Measured properties

formula	formation enthalpy (lab-measured) [kJ/mol]
Cu0.824Ni0.374Sn (P63/mmc, 298 K)	-35.61